The accepted value for the bandgap of bismuth iron chromium oxide is around 1.5 eV. For KBiSe₂ (alloy), Eg = 0.84 eV.